Laboratory data

composition, source, saturation moment per atom [μB]
"Co2MnSn (Fm-3m, powder, 5 K)", experimental, 1.235
"TbMn6Sn6 (P6/mmm, powder, 4.2 K)", experimental, 0.2846